NH₄Be₂BO₃F₂'s energy gap is 8.12 eV. Pb₄(BO₃)₂SO₄ has a 3.65 eV energy gap. B (β-rhombohedral) and RbPAuSe₃ have energy gaps of 1.56 and 1.95 eV, respectively.